Some typical values of the gap are 1.99 eV for In0.4Ga1.6HgSe4, 0 eV for TiGa3, 0 eV for Ga, 1.54 eV for Ga0.2In0.8P, 3.94 eV for Ga(IO3)3 and 3.54 eV for Li0.8Zn0.2Ge1.8Ga0.2N3.